Al₅C₃N is a semiconductor. Its band gap is 2.2 eV. CuAlSe₂'s band gap is 2.67 eV. AgMo₆S₈ has a band gap of 0 eV. It is a metal. $E_g$(AgAlO₂) = 2.95 eV.